Table 7. Bandgap of some solids
Material	Eg (eV)
Mg3Sb1.4Bi0.6	0.27
Al0.8Ga0.2Sb	1.49